compound	value (measured) [meV/%]
InSe (P-6m2, few layer, 30 layers, epsilon stacking, hexagonal layered): magnitude of direct gap decrease at Gamma per % biaxial tensile strain, 30 layers	63
InSe (R3m, nanostructure, 5 layers): Decrease of the band-gap photoluminescence energy of a 5-layer (about 4 nm) gamma-InSe flake per 1% in-plane uniaxial tensile strain (positive value = gap narrows under tension; strain up to 1.06%, in-plane direction not stated)	153
WS2 (P-6m2, film, 1 layer, 297 K): Redshift of the indirect exciton (conduction K to valence Gamma) of monolayer WS2 per 1% of the SUM of the two in-plane tensile strains (1% equibiaxial strain counts as 2%); positive means the energy falls under tension	92
InSe (R3m, nanostructure, 10 nm): Increase of the band-gap photoluminescence energy of a 10 nm thick gamma-InSe flake per 1% in-plane uniaxial compressive strain (positive value = gap widens under compression; up to 0.62% compression, in-plane direction not stated)	133
InSe (R3m, nanostructure, 14 nm): Increase of the band-gap photoluminescence energy of a 14 nm thick gamma-InSe flake per 1% nominal in-plane uniaxial compressive strain (positive value = gap widens under compression; about 56 meV at 0.59% compression, in-plane direction not stated)	100
WSe2 (P63/mmc, nanostructure, 1 layer): Shift of the A exciton energy of monolayer WSe2 per 1% of biaxial expansion of a heated substrate, tensile positive, between about -0.1% and 0.9%; tension lowers the energy. The thermal shift is not subtracted and only part of the substrate strain reaches the sheet	-63
WS2 (P63/mmc, nanostructure, 1 layer): Shift of the A exciton (optical gap) of monolayer WS2 per 1% of in-plane uniaxial tensile strain, up to 1%, applied by bending the substrate; in-plane crystal direction not stated. Negative means a redshift under tension (uncertainty 2 meV/%)	-44
MoSe2 (R3m, film, 1 layer): Shift of the B-exciton energy (the upper, spin-orbit-split direct transition at K) of monolayer MoSe2 per 1% of in-plane biaxial substrate strain, tensile positive, so compression raises it; measured from 0 to about -1.2% with the purely thermal shift subtracted; uncertainty 4 meV/%	-66
ZrSe3 (P21/m): Shift of the A exciton (lowest direct transition, near 1.75 eV, not the indirect gap) per 1% uniaxial tensile strain along the b axis [010], in a 12.8 nm flake; positive is a blueshift	64.1